The bandgap of PdSSe (0.65 eV) is narrower than that of Cu0.635Ga0.62Ge0.375S2 (2.29 eV). LaYbS3 (Eg = 1.6 eV) is a semiconductor. The valence and conduction bands of AgTlS2 are separated by approximately 1.1 eV. The bandgap of SrTb2S4 is approximately 2.88 eV. Another example is GeS0.39Se0.61, with a bandgap of 1.33 eV.